Bandgap
- Pb2As2S5: 1.64 eV
- thallium lead triiodide (TlPbI3): 2.3 eV
- Pb3Yb: 0 eV
- CsPbBr2.4Cl0.6: 2.41 eV
- Pb9As4S15: 1.6 eV
- RbPb2Cl2Br3: 3.62 eV